| Material | Eg (eV) |
|---|---|
| LiNb0.3Ta0.7O3 | 4.09 |
| BaNb2P2O11 | 3.55 |
| Nb6C5 | 0 |
| gadolinium niobate | 4.93 |
| GeNb2 | 0 |
| OsNb | 0 |
| Nb0.6Ir0.4 | 0 |
| columbium | 0 |
| neodymium hafnate | 5.0 |
| NdNiO3 | 0.2 |